Band gap
- YVSe₂O₈: 2.7 eV
- Ge₅Ir₃Y₂: 0 eV
- yttrium iron garnet (Y₃Fe₅O₁₂): 2.8 eV
- YFe₂Ge₂: 0 eV
- BiYWO₆: 2.71 eV
- Y4O4Se2.83: 1.28 eV